{"formula": "LaNbO4 (C2/c, polycrystal): Linear fall of the monoclinic-to-tetragonal transition temperature with As fraction x in LaNb1-xAsxO4, for x up to 0.2 (positive means the temperature falls: 16.7 K for each 1% of Nb replaced)", "source": "measured", "value [1e3 K per unit x]": 1.67}